For C4H4N6O5, the band gap is 2.45 eV. The band gap in Rb2PdC2 amounts to about 2.77 eV. C26H16 (Eg = 1.4 eV) is a semiconductor. CF0.5 is a semiconductor. Its band gap is approximately 2.2 eV.